Ga0.2In1.8Se3's band gap is 1.98 eV. Zinc indium selenide exhibits a band gap of 1.82 eV.